Hg3Zr is metallic, so its band gap is 0 eV.

The band gap in Hg3Se2Cl2 amounts to about 3.2 eV.

Hg3S2Cl2 is known to have a band gap of about 2.56 eV.

Hg4K has no band gap: it is a metal.

Another example is CsHgNCl2O3, with a band gap of about 3.1 eV.

Consider Tl2SnHgSe4, which has a band gap of 1.26 eV.